| Crystal | Eg (eV) |
|---|---|
| Ti0.9688V0.0312O2 | 3.22 |
| Ge0.969Ga0.026Mo0.005O2 | 4.6 |
| AgSbO₃ (ilmenite) | 2.4 |
| BiOBr0.625I0.375 | 1.84 |
| YVO₄ | 3.7 |
| Ti0.77Ge0.23O2 | 3.03 |
| Ga₂O₃ (β) | 4.85 |
| PdCoO₂ | 0 |
| Bi₂O₂NCN | 1.8 |
| Al₂₃O₂₇N₅ | 6.2 |